Laboratory data

formula & method & magnetic order \\
\hline
CeAlSi (I41md, noncentrosymmetric tetragonal I4_1md) & experiment & ferromagnetic \\
CaNi3P4O14 (P21/c, powder, monoclinic trimer chain, 1.5 K) & experiment & antiferromagnetic \\
EuGe (Cmcm, at low temperature) & experiment & antiferromagnetic \\
CsCrF4 (P-62m, in a 120° structure with k = (1/2, 0, 1/2), at 0.8 K, by elastic neutron scattering, on a polycrystal) & experiment & antiferromagnetic \\
Sr2RuO4 (I4/mmm) & experiment & none \\
Sr2MgReO6 (I4/m, tetragonal ordered double perovskite, 6 K) & experiment & antiferromagnetic \\
SrMnGe2O6 (C2/c, monoclinic clinopyroxene, 2 K) & experiment & antiferromagnetic \\
NaMnF4 (P21/c, in a collinear pattern, down to 4 K, by neutron diffraction, on a powder) & experiment & antiferromagnetic \\
ErGeRh (Pnma, at 1.5 K, by neutron diffraction) & experiment & antiferromagnetic \\
LaYbO3 (Pnma, in a slightly canted G-type pattern, at 1.5 K, by neutron diffraction, on a powder) & experiment & antiferromagnetic \\
Ga2HoNi (Cmcm, of the Ho moments, by magnetisation, on a polycrystal, at low temperature, for Ho) & experiment & ferromagnetic \\
ErAl2 (Fd-3m, by neutron diffraction, on a powder, at low temperature) & experiment & ferromagnetic \\